The band gap is 2.03 eV in Hg2TeBr3, against 1.93 eV in Hg3Te2I2. HgIn2Te4 is known to have a band gap of approximately 0.86 eV. The conduction band of HgI lies 2.37 eV above its valence band. The valence and conduction bands of Hf3N4 are separated by around 1.8 eV. The band gap in Li2HfTeO6 amounts to approximately 3.98 eV. HfS1.36Se0.64 is a semiconductor whose band gap is 1.66 eV. Hf3Ge is a metal (Eg = 0 eV). For K4Hf3Se14, the band gap is approximately 2.02 eV. The band gap of Hf3Ge2 is 0 eV, as it is metallic.